Ti(SnO2)2
Energy gap: 1.5 eV

MgTi2O5
Energy gap: 3.6 eV

Na2Ti6O13
Energy gap: 3.5 eV

CsLa2Ti2NbO10
Energy gap: 3.85 eV